V5Si3 is metallic, so its band gap is 0 eV. Y2SiO5 exhibits a band gap of approximately 6.69 eV. K3Ta3Si2O13 is a wide-gap material whose band gap is 4.1 eV. The valence and conduction bands of Si are separated by approximately 1.12 eV. The band gap of SiMo3 is 0 eV, as it is metallic. Tb2Mo3Si4 is a metal, with no band gap.